PrAlGe (I41md, in size, with the magnetisation along c, at 2 K, from the Hall resistivity, on a single crystal) was studied experimentally, and its anomalous hall conductivity equals 367 S/cm.